Li₂PdO₃ possesses a forbidden gap of about 2.29 eV.

The forbidden gap of Pd is 0 eV, as it is metallic.

LuPd₂Si₂ is a metal (E_g = 0 eV).

Y₃Pd is metallic, so its forbidden gap is 0 eV.

YPdBi is characterized by a forbidden gap of approximately 0.1 eV.

What is the forbidden gap of CePdAl₃? It has none, as it is a metal.